Reported measurements

| composition | unit cell, experimental |
|---|---|
| EuCu3(OH)6Cl3 (P-3m1, kapellasite-type trigonal, 173 K) | a = 6.836 Å, c = 5.63 Å |
| C12H17NO6 (P1, 298 K) | 8.89 Å³ per atom |
| TiBrO (Pmmn) | b = 3.785 Å |
| C52H32 (P21/c, 200 K) | b = 12.952 Å |
| LiCaFeF6 (P-31c, powder) | a = 5.128 Å, c = 9.76 Å |
| KTeF5 (Pbcm) | a = 4.72 Å, b = 9.18 Å, c = 11.24 Å, 17.39 Å³ per atom |
| Li2Se (Fm-3m) | a = 6.005 Å, 18.05 Å³ per atom |
| Mn0.99Li0.01Te (P63/mmc, 4 K) | a = 4.114 Å, c = 6.666 Å |
| Hf0.5Zr0.5Fe2 (Fd-3m) | a = 7.07 Å |
| Pb2S(O2F)2 (C2/c) | a = 14.242 Å |
| Te2Os (Pa-3) | a = 6.397 Å, 21.81 Å³ per atom |
| Li0.8Fe0.2OHFeSe (P4/nmm, powder, tetragonal, alternating anti-PbO-type layers, 2.5 K) | a = 3.779 Å, c = 9.16 Å |
| Ru2Mn0.5Fe0.5Sn (Fm-3m, 15 K) | a = 6.194 Å |
| K2AgP (Cmcm) | a = 9.813 Å, b = 7.694 Å, c = 5.964 Å, 28.14 Å³ per atom |
| Zn0.25Co0.75S (P63mc, nanostructure) | a = 3.77 Å, c = 6.17 Å |
| CsSb (P21/c) | 45.71 Å³ per atom |
| SiO2 (C2221) | a = 5.034 Å, b = 8.755 Å, c = 8.212 Å, 15.08 Å³ per atom |
| YCu2 (Imma) | a = 4.308 Å, b = 6.891 Å, c = 7.303 Å, 18.07 Å³ per atom |
| Mn0.4Fe0.6NiGe (P63/mmc) | a = 4.06 Å, c = 5.19 Å |
| CsCuC2 (P42/mmc, powder) | c = 9.142 Å |
| CaPd2P2 (I4/mmm, powder) | a = 4.138 Å, c = 9.642 Å |
| K2LiAlF6 (Fm-3m) | a = 7.842 Å |
| C8H12NiS4 (P-1, 293 K) | 11.49 Å³ per atom |
| C6H3OS (P21/c, 95 K) | 11.26 Å³ per atom |